ZrSSe
Band-gap energy: 1.46 eV

ThS
Band-gap energy: 0 eV

PbGa₂GeS₆
Band-gap energy: 2.37 eV

Pb₉Sb₂₂S₄₂
Band-gap energy: 1.48 eV

Ba₂BiInS₅
Band-gap energy: 1.55 eV

Hf₃Co(CuS₄)₂
Band-gap energy: 0.22 eV

BaHf0.057Zr0.943S3
Band-gap energy: 1.87 eV

ZnLu₂S₄
Band-gap energy: 3.7 eV

K₄GeP₄S₁₂
Band-gap energy: 3.0 eV

PtS
Band-gap energy: 0.64 eV